The energy gap is 2.7 eV for niobium pentachloride (NbCl5), 3.22 eV for bismuth oxychloride (BiOCl), 2.2 eV for Al2Ag2Bi2S3Cl8 and 4.1 eV for CsPb2Cl3.57Br1.43.